The conduction band of CsPb2Cl5 lies 4.27 eV above its valence band.

Cs4PbI6 exhibits a band gap of 3.38 eV.

With a band gap of around 4.83 eV, RbPb2Cl5 is a wide-gap material.

Pb0.8Sn0.2Te is a narrow-gap material with a band gap of 0.2 eV.

Lead selenohypodiphosphate (E_g = 1.88 eV) is a semiconductor.

Pb0.67La0.22TiO3 is a wide-gap material. Its band gap is around 3.26 eV.

Pb2Ti4O9F2 is a semiconductor. Its band gap is about 3.0 eV.

Lead germanate (Pb5Ge3O11) exhibits a band gap of 3.2 eV.

The band gap of PbBi0.4Sb1.6Te4 is around 0.16 eV.

Consider Pb0.91Ge0.09Se, which has a band gap of around 0.28 eV.